What is the forbidden gap of bismuth sulfide chloride? It is approximately 1.89 eV. The accepted value for the forbidden gap of Ba₂BiInS₅ is about 1.55 eV. It takes 0.4 eV to lift an electron across the forbidden gap of BiCuTeO. The forbidden gap of Bi₃In₅ is 0 eV, as it is metallic. The forbidden gap in Bi₂Ga₄O₉ amounts to 2.75 eV. Take the forbidden gap of BiOBr0.875I0.125 to be 2.0 eV. BiB₂O₄F's forbidden gap is around 4.43 eV. Another example is Cs3Bi2Br4.48Cl4.52, with a forbidden gap of 2.78 eV. Cs₃Bi₂I₆Cl₃ is known to have a forbidden gap of 2.07 eV. Bi₂Fe₄O₉ is a semiconductor whose forbidden gap is 2.1 eV.